Experiment gives CrB2 (P6/mmm, hexagonal C32 (AlB2-type), for Cr) an ordered moment of 0.5 μB. Experiments find that Mn3IrSi (P213, powder, for Mn, 5 K) has an ordered moment of 2.92 μB. Experiment gives LaMn2Si2 (I4/mmm, roughly, the total moment in a canted structure, at 2 K, by neutron diffraction, for Mn) an ordered moment of 2.4 μB. Experiment gives HoAgSb2 (P4/nmm, powder, for Ho) an ordered moment of 6.52 μB.